The energy gap of V₃Si is 0 eV, as it is metallic.

V₃Pb has no energy gap: it is a metal.

With an energy gap of 0.5 eV, K₂V₃O₈ is a semiconductor.

BiZn₂VO₆ has an energy gap of 2.4 eV.

LaVO₃ is a semiconductor with an energy gap of 1.1 eV.

HfV₂ is a metal (E_g = 0 eV).

MnV₂O₆ has a 1.31 eV energy gap.

For V₈C₇, the energy gap is zero.

Cu₃V₂O₈ is a semiconductor with an energy gap of 2.0 eV.

TaV₂ has no energy gap: it is a metal.